Table 1. Gap of some solids
Material	$E_g$ (eV)
ZnDy₂S₄	3.1
K₂ZnTe₂	3.0
BaZn(SeO₃)₂	3.8
SrZn₂P₂	1.7